V3Ni
Band gap: 0 eV

Li2NiSn3S8
Band gap: 1.35 eV